Values from experiment

composition, source, value [1e-4 strain]
"GaN (P63mc, film): Out-of-plane strain along [11-20] of GaN compressed in the (11-20) plane by -1.43e-3 along [1-100] and -9.39e-4 along [0001]; positive is tensile (uncertainty 0.4e-4)", lab-measured, 9.6